Values from experiment

## SnO2 (P42/mnm): Mode Grüneisen parameter (B/ω)(dω/dP) of the soft B1g Raman mode (119 cm-1) of rutile-type SnO2 under hydrostatic pressure (negative means the frequency falls under compression)
Experimental results
value: -8.56 dimensionless

## SnO2 (P42/mnm): Mode Grüneisen parameter (B/ω)(dω/dP) of the Eg Raman mode (475 cm-1) of rutile-type SnO2 under hydrostatic pressure (positive means the frequency rises under compression)
Experimental results
value: 1.52 dimensionless